Values from experiment

compound	value (measured) [eV]
Sr2CaWO6 (P21/c, powder): Indirect optical band gap of undoped room-temperature Sr2CaWO6, which the authors index as orthorhombic Pmm2 (other diffraction work assigns the room-temperature phase to P21/n); the gap itself, not a difference between phases	3.436
LiGaS2 (Pna21): Photon energy of the below-gap excitation band of sulfur vacancies (F-centres) in vacuum-annealed LiGaS2, the same for the emissions from both inequivalent S sites	3.4
LaB6 (Pm-3m, (110) face, 1600 K): Effective thermionic work function (Richardson constant fixed at 120 A/cm2 K2) of the (110) face of a thick crystal with B/La = 5.86, at 1600-1700 K	2.64
InP (F-43m): Ionization energy of dilute Co2+ on the In site in InP (Co2+ to Co3+ plus a conduction electron), i.e. the depth of the Co acceptor level below the conduction-band minimum	1.16
GaAgS2 (I-42d, powder): Band gap with 20% to 100% of the Ag in AgGaS2 replaced by Cu: nearly constant at 2.34-2.35 eV across that range (upper end given; the gap itself, not a shift)	2.35
Al2O3 (R-3c, powder): Energy above the Cr3+ ground state of the second spin-allowed d-d band (4A2 to 4T1, band maximum) inside the gap of Al2O3 with 2.16 wt% Cr	3.1
SnO2 (P42/mnm, film): Optical band gap (the gap itself, not a shift) of a Cl-doped SnO2 film with roughly 1 to 2% dopant at its surface by XPS, lowered from 3.50 eV in the nominally undoped film made the same way	3.43
YVO4 (I41/amd): Photon energy of the excitation band of a Pb2+ dopant in YVO4, assigned to charge transfer from the Pb2+ 6s2 ground state up to the vanadate conduction band (an optical transition energy, not a shift of the gap). The source gives neither the Pb amount nor the site; Pb2+ would be expected to replace Y rather than V	3.66
Al (Fm-3m): Formation energy of one vacancy in pure fcc Al (energy cost, positive), experimental value quoted from a data compilation; uncertainty 0.03 eV	0.67
CsBr (Pm-3m): Barrier to thermal migration of the neutral Br interstitial (H centre), estimated from a pulsed radiolysis experiment	0.035
CuI (F-43m, film, 300 K): Bowing parameter b of the lowest (E0, excitonic band-edge) transition energy of zincblende CuBr(x)I(1-x) at room temperature, over x = 0 to 1, defined by E0(x) = x E0(CuBr) + (1-x) E0(CuI) - b x(1-x); positive b means that replacing I by Br puts the edge below the straight line between CuI (3.06 eV) and CuBr (3.03 eV)	0.5
Si (Fd-3m): Hydrostatic deformation potential of the indirect gap, Xi_d + Xi_u/3 - a (+/-0.3 eV): the shift of the mean gap per unit volume strain under uniaxial stress, apart from the shear splitting of the bands. Positive means the gap widens on dilation	1.5